Measured properties

According to lab measurements, ZrB2 (P6/mmm, ceramic, AlB2-type hexagonal, 300 K) has a resistivity of 10 μΩ cm.

In the laboratory, UPS (P4/nmm, in the basal plane, 295 K) shows a resistivity of 240 μΩ cm.

According to lab measurements, ThGa4Co (Cmcm, along a, 300 K) has a resistivity of 17.3 μΩ cm.

According to lab measurements, Mo0.21Ta0.79 (Im-3m, 273 K) has a resistivity of 20.5 μΩ cm.

According to lab measurements, Hf (P63/mmc, polycrystal, 293 K) has a resistivity of 33.1 μΩ cm.

In the laboratory, CaAgBi (P63mc, in the basal plane, 300 K) shows a resistivity of 33.6 μΩ cm.

In the laboratory, Rh17S15 (Pm-3m, cubic miassite, 295 K) shows a resistivity of 130 μΩ cm.

According to lab measurements, NaAlSi (P4/nmm, tetragonal anti-PbFCl type, along c, 300 K) has a resistivity of 19700 μΩ cm.

According to lab measurements, Co3S4 (Fd-3m, 295 K) has a resistivity of 300 μΩ cm.

In the laboratory, LuFe2Ge2 (I4/mmm, in the basal plane, 295 K) shows a resistivity of 250 μΩ cm.

In the laboratory, SrRuO3 (Pnma, film, 100 nm, perovskite, 300 K) shows a resistivity of 200 μΩ cm.

According to lab measurements, Re (P63/mmc, 293 K) has a resistivity of 19.3 μΩ cm.

According to lab measurements, Mo (Im-3m, film, body-centred cubic, 295 K) has a resistivity of 5.25 μΩ cm.

According to lab measurements, Pr (P63/mmc, polycrystal, 295 K) has a resistivity of 70 μΩ cm.

In the laboratory, Y3Pd (Pnma, polycrystal, 300 K) shows a resistivity of 207 μΩ cm.

According to lab measurements, LuNi2B2C (I4/mmm, 300 K) has a resistivity of 47 μΩ cm.